Take the band gap of Sb2PbO6 to be 3.54 eV.

PbBi4Te7's band gap is around 0.2 eV.

The band gap in PbS amounts to approximately 0.41 eV.

Another example is SrPbO3, with a band gap of approximately 1.76 eV.

Going from Pb2P2Se6 to Pb3O4, the band gap rises from 1.88 eV to 2.14 eV.

The accepted value for the band gap of KPb2Cl5 is approximately 4.79 eV.

GePb4Se5 has a 0.35 eV band gap.

Pb0.975Na0.025Se0.5S0.25Te0.25 is a narrow-gap material whose band gap is around 0.28 eV.

The band gap of PbCl2 is 4.88 eV.